AgAsS₂ is a semiconductor with a band gap of 2.08 eV. Going from In2Cu0.9AgTe4 to AgAlSnSe₄, the band gap rises from 0.89 eV to 1.85 eV. Ag₅Cd₈ is a metallic conductor, and has no band gap.